It takes approximately 3.5 eV to lift an electron across the energy gap of nickel(II) bromide (NiBr2).

NiHf2 is metallic, so its energy gap is 0 eV.

The accepted value for the energy gap of nickel(II) aluminate (NiAl2O4) is around 3.34 eV.

For potassium trifluoronickelate (KNiF3), the energy gap is around 6.2 eV.

For tantalum nickel sulfide, the energy gap is 0.27 eV.

Copper tetracyanonickelate is characterized by an energy gap of around 2.7 eV.

Pt0.5Ni0.5 is a metal, with no energy gap.

For YNiGe3, the energy gap is zero.

What is the energy gap of ZrNi2Al? It has none, as it is a metal.

Li2NiSn3S8 has a 1.35 eV energy gap.